Cs3Sb0.96Bi1.04Cl9
Band gap: 2.83 eV

cesium silver antimony bromide (Cs2AgSbBr6)
Band gap: 1.64 eV

Cs(SbS2)2
Band gap: 2.05 eV

CsSnI2Br
Band gap: 1.4 eV

Cs2Ag2SnS4
Band gap: 2.72 eV

Cs2Tl2Cl6
Band gap: 2.5 eV

CsZnPrTe3
Band gap: 2.12 eV

CsAgSe4
Band gap: 1.63 eV

Cs3Sb1.48Bi0.52Cl9
Band gap: 2.83 eV

caesium fluoride
Band gap: 9.9 eV